CuAl is a metal, with no band gap. Going from copper cadmium tin selenide (Cu2CdSnSe4) to copper zinc silicon selenide, the band gap rises from 0.94 eV to 2.2 eV. Cu2.95SbSe4 has a band gap of approximately 0.29 eV. The band gap of Cu2BaSnS4 is 1.95 eV. How wide is the band gap in GaCuO2 (Pna21)? It's 1.47 eV. The accepted value for the band gap of Cu2BaSnSe3S is approximately 1.55 eV. How wide is the band gap in KCuLa2S6? It's 2.4 eV. CuGaSe0.75Te1.25 is a semiconductor with a band gap of 1.44 eV. What is the band gap of red copper oxide? It is 2.1 eV.